| Material | Forbidden gap (eV) |
|---|---|
| Ti₂AlN | 0 |
| TiNi₂Al | 0 |
| SrCo₂Al₉ | 0 |
| LaAl₃Pd₂ | 0 |